Values from experiment

BaTi0.8Sc0.2O2.9 (P63/mmc, 6-layer polytype, 295 K) | experimental | unit cell a = 5.77 Å, c = 14.14 Å
Na2Fe3P3O12 (C2/c) | experimental | unit cell 11.1 Å³ per atom
Cu3NbS3.9Se0.1 (P-43m) | experimental | unit cell a = 5.51 Å
V2O3 (R-3c, corundum) | experimental | unit cell a = 4.95 Å
CoMo2S4 (Cc) | experimental | unit cell 15.8 Å³ per atom
C6BrNF4 (C2/c, 150 K) | experimental | unit cell 14.1 Å³ per atom
KTmS2 (R-3m) | experimental | unit cell c = 21.84 Å
ZnAl2O4 (Fd-3m, powder, normal spinel) | experimental | unit cell a = 8.09 Å